Table 5. Band gap of some solids
Material	$E_g$ (eV)
Mn3Ge	0
MnCu2GeSe4	1.48
La2Mn2Se2O3	1.38
Y2NiMnO6	1.68